UPb₃
Forbidden gap: 0 eV

U₃Ni₃Sb₄
Forbidden gap: 0.27 eV

UNi₂Si₂
Forbidden gap: 0 eV

uranium diarsenide
Forbidden gap: 0 eV

uranium dialuminide
Forbidden gap: 0 eV

UCoSn
Forbidden gap: 0 eV

UB₂C
Forbidden gap: 0 eV

As₄U₃
Forbidden gap: 0 eV

UNi₂In
Forbidden gap: 0 eV

Hg₃Te₂UCl₆
Forbidden gap: 2.6 eV